Values from experiment

Task: give the experimental result for GaSb (F-43m, 300 K).
Answer: elastic constant C44 43 GPa

Task: give the experimental result for Ta0.6W0.4 (Im-3m, 298 K).
Answer: elastic constant C44 86 GPa

Q: What elastic constant C44 has been measured for MgF2 (P42/mnm, 298 K)?
A: 57 GPa.

Q: What elastic constant C44 has been measured for Ti (P63/mmc, hcp alpha)?
A: 47 GPa.